What is the forbidden gap of Ba3Ge2O4Te3? It is 2.08 eV. BaZnBO3F has a forbidden gap of around 5.56 eV. For LaHfO2N, Eg = 3.35 eV. Y2O2Bi has a forbidden gap of 0 eV. It is a metal.